IrAsSb possesses a gap of 0.4 eV.

For Bi2Ir, the gap is zero.

Eg(ZrIrSb) = 1.9 eV.

Bi2Ir2O7 is a metal, with no gap.